For Co0.3333TiS2, the forbidden gap is zero. What is the forbidden gap of CoHf₂? It has none, as it is a metal. LuGa₅Co is a metal ($E_g$ = 0 eV). The valence and conduction bands of cobalt triantimonide (CoSb₃) are separated by 0.23 eV. What is the forbidden gap of Y₂Co₁₇? It has none, as it is a metal. How wide is the forbidden gap in cobalt(II) titanate (CoTiO₃)? It's 2.25 eV.